| Crystal | Energy gap (eV) |
|---|---|
| potassium hexabromotellurate(IV) | 2.17 |
| potassium pentadecaphosphide | 1.8 |
| KCu3S2 | 1.46 |
| KPAuSe3 | 1.93 |
| K3Cu3Th2S7 | 2.49 |
| K3Ta2S11 | 2.21 |
| K2EuGeSe5 | 1.84 |
| K2Hg6S7 | 1.51 |
| NaK3Sn3Se8 | 2.2 |
| KMnCuTe2 | 0.95 |